Band gap
- In1.6Ga0.4HgSe4: 1.69 eV
- HgGaInS4: 2.41 eV
- Zn0.76Ga0.24N0.24O0.76: 2.83 eV
- Ga1.2In0.8O3: 3.82 eV
- CuAl0.5Ga0.5O2: 2.84 eV
- RuGa2: 0.42 eV